The gap is 0 eV for Cr5Si3, 0 eV for URu2Si2, 0 eV for Lu2Fe3Si5 and 0 eV for URhSi.